Take the gap of manganese chromite (MnCr2O4) to be 2.5 eV.

Holmium manganite (HoMnO3) is a semiconductor with a gap of 1.35 eV.

The conduction band of manganese sesquioxide (Mn2O3) lies 0.45 eV above its valence band.

Ni2MnGa has no gap: it is a metal.